KNaS (Pnma) | measured | unit cell a = 7.703 Å, b = 4.604 Å, c = 8.293 Å